Table 8. Band gap of some solids
Material	$E_g$ (eV)
Zn0.51Mn0.49Ga2Se4	2.38
trimanganese silicide (Mn3Si)	0
manganese disulfide	2.0
lutetium manganite	1.1
Cu2.05Mn0.98Sn0.99Se4	1.21
EuMn2P2	0.68